| Material | Bandgap (eV) |
|---|---|
| cadmium iron oxide (CdFe₂O₄) | 2.3 |
| iron diselenide | 0.9 |
| CaFe₄Sb₁₂ | 0 |
| Ba₃Fe₂O₅Cu₂S₂ | 1.03 |